Values from experiment

As measured, BaLuFeCuO5 (P4mm) is found to have a unit cell of a = 3.85 Å, c = 7.637 Å, 12.58 Å³ per atom.
As measured, SiTeH9C3OF5 (P21/c, 100 K) is found to have a unit cell of 11.71 Å³ per atom.
Bi2Pd (C2/m) was studied experimentally, and its unit cell equals a = 12.75 Å, b = 4.29 Å, c = 5.67 Å.
As measured, CuC6N3ClO2 (Pca21) is found to have a unit cell of a = 24.97 Å, b = 4.009 Å, c = 9.116 Å, 17.55 Å³ per atom.